Pb5Sb4S11
Band gap: 1.32 eV

Pb3Sb8S15
Band gap: 1.6 eV

Sr1.31Pb0.69GeSe4
Band gap: 1.65 eV

ZnGa6Pb5S15
Band gap: 2.32 eV

PbFe12O19
Band gap: 2.3 eV

PbIn6Te10
Band gap: 1.08 eV

PbGeS3
Band gap: 2.57 eV

PbSeO4
Band gap: 4.3 eV

Pb0.94Sn0.06Se0.94Te0.06
Band gap: 0.16 eV

V2PbO6
Band gap: 2.6 eV